Values from experiment

Task: give the experimental result for SeBr (Aea2).
Answer: unit cell a = 14.07 Å, b = 6.74 Å, c = 5.31 Å